Ta3Si
Gap: 0 eV

PbTa2V2O11
Gap: 2.24 eV

Ta4Pd3Te16
Gap: 0 eV

CsTaN2
Gap: 2.2 eV

LaTaO2N
Gap: 1.9 eV

strontium yttrium tantalate (Sr2YTaO6)
Gap: 4.7 eV